Table 8. Bandgap of some solids
Material	E_g (eV)
Cu(OH)Cl	2.4
NaH4C3N3O4	5.06
C4H4N6O5	2.45
C10H8	5.0